For Rb6Ta4S25, the band gap is 2.35 eV. Ta2Si is metallic, so its band gap is 0 eV. The band gap of Ta is 0 eV, as it is metallic. What is the band gap of Ta2AlC? It has none, as it is a metal.